Reported measurements

| composition | value [eV per unit Se fraction], experimental |
|---|---|
| SbSeI (Pnma, nanostructure): Slope of the indirect (forbidden) band gap of SbS(1-y)Se(y)I against the Se fraction y, from a linear fit over y = 0 to 1 (1.852 eV at y = 0; slope uncertainty 0.009 eV). Negative means the gap narrows as Se replaces S, so replacing all the Se of SbSeI by S widens the gap by 0.210 eV | -0.21 |